Some typical values of the forbidden gap are 6.39 eV for KZn2BO3Cl2, 2.39 eV for KAgPSe3, 0.2 eV for KHgSb and 1.82 eV for KSb5S8.